The band gap in Al₂CdSe₄ amounts to about 2.95 eV. The conduction band of La₄Se₃O₄ lies approximately 1.89 eV above its valence band.